{"formula": "Ag (Fm-3m, 298.2 K)", "source": "measured", "heat capacity [J/(mol K)]": 25.35}
{"formula": "Lu2Sn2O7 (Fd-3m, powder, 298.15 K)", "source": "measured", "heat capacity [J/(mol K)]": 212.4}
{"formula": "As2S3 (P21/c, 298.15 K)", "source": "measured", "heat capacity [J/(mol K)]": 116.3}
{"formula": "Re (P63/mmc, 298.15 K)", "source": "measured", "heat capacity [J/(mol K)]": 25.5}
{"formula": "Li3N (P6/mmm, alpha, hexagonal, 295 K)", "source": "measured", "heat capacity [J/(mol K)]": 74}
{"formula": "V3Te4 (C2/m, 298.15 K)", "source": "measured", "heat capacity [J/(mol K)]": 181}